Na2GeSe3
Energy gap: 2.6 eV

Mg2Ge0.4Si0.6
Energy gap: 0.75 eV

Co2Ge3Te3
Energy gap: 0.77 eV

Fe2Ge2La
Energy gap: 0 eV

SrCdGeSe4
Energy gap: 1.9 eV

Na8Eu2(Ge2S6)2
Energy gap: 2.15 eV